The bandgap of YB2C2 is 0 eV, as it is metallic. Dilanthanum tricarbide is a metal (Eg = 0 eV). Copper(I) thiocyanate (CuSCN) is a wide-gap material with a bandgap of about 3.5 eV. It takes 2.3 eV to lift an electron across the bandgap of C22H18NPCuI. C2RhU2 has a bandgap of 0 eV. It is a metal. CoC2(SN)2 exhibits a bandgap of around 3.2 eV. Nb4AlC3 is a metallic conductor, and has no bandgap. The bandgap of MnC2(SN)2 is approximately 4.2 eV. With a bandgap of 5.47 eV, C (diamond) is an insulator. Eg(FeC2(SN)2) = 3.2 eV.